Table 2. Band gap of some solids
Material	E_g (eV)
Li2HgGeSe4	2.27
Bi2Te2Se	0.3
Ag2SnSe3	0.81
BaGdCuSe3	1.96